NaScTe₂ has a 1.2 eV band gap.

What is the band gap of Ba₂ScSbO₆? It is approximately 4.2 eV.

Sc₅Si₃ is metallic, so its band gap is 0 eV.

NaSc(SeO₃)₂ is characterized by a band gap of approximately 5.5 eV.

What is the band gap of CdSc₂S₄? It is 2.3 eV.

ScRuSi is a metal (Eg = 0 eV).

For Ir₂Sc, the band gap is zero.

The conduction band of ScNb(PbO₃)₂ lies about 3.2 eV above its valence band.

What is the band gap of PtSc? It has none, as it is a metal.

ScPdSi is a metal, with no band gap.